Na0.35K0.65AsSe2
Forbidden gap: 2.01 eV

Cs2FeP2Se6
Forbidden gap: 2.02 eV

CuSe2
Forbidden gap: 0 eV

ZnCr2Se4
Forbidden gap: 1.28 eV

PdSbSe
Forbidden gap: 0 eV

YSeBO2
Forbidden gap: 3.45 eV

CsCdSmSe3
Forbidden gap: 2.47 eV

GeS0.79Se0.21
Forbidden gap: 1.49 eV

GaNb4Se8
Forbidden gap: 0.12 eV

Cs2MgGe3Se8
Forbidden gap: 2.04 eV